The band gap is 8.1 eV in AlPO₄, against 1.3 eV in FePSe₃.

The band gap in Zn₃Pb₃TeP₂O₁₄ amounts to approximately 4.9 eV.

For In3As1.989P1.011, the band gap is about 0.7 eV.

For PrOs₄P₁₂, the band gap is zero.

HfRuP has a band gap of 0 eV. It is a metal.

Ag₇PbP₃S₁₂ is a semiconductor with a band gap of around 2.09 eV.

Take the band gap of SrTi(PO₄)₂ to be 3.6 eV.

NaMnPO₄ is an insulator whose band gap is 5.18 eV.

GaInP₂ has a band gap of about 1.9 eV.